Ta₂Al
Gap: 0 eV

TaPdTe₅
Gap: 0 eV

LaMg0.6667Ta0.3333O3
Gap: 4.6 eV

GeTa₃
Gap: 0 eV

PbTa₄O₁₁
Gap: 3.8 eV

Sr₂Ta₂O₇
Gap: 4.6 eV